The gap in Tl2HgGeSe4 amounts to 1.28 eV.

The gap of CoGe2 is 0 eV, as it is metallic.

GeSe is known to have a gap of 1.16 eV.

Hg2GeTe4's gap is around 0.4 eV.

MnZn(GeN2)2 has a gap of approximately 2.6 eV.

The accepted value for the gap of Ge3Bi2Te6 is around 0.24 eV.